LiGa0.55In0.45Te2's gap is about 1.84 eV. Na₂In₂GeSe₆ is known to have a gap of 2.47 eV.